The conduction band of RuGa2 lies 0.42 eV above its valence band.

For Mn3Ga, the bandgap is zero.

Cs2Ga2S5 has a bandgap of approximately 2.91 eV.

LuGG (Lu3Ga5O12) has a bandgap of 5.53 eV.

LaGa2 has no bandgap: it is a metal.

PuCoGa5 has a bandgap of 0 eV. It is a metal.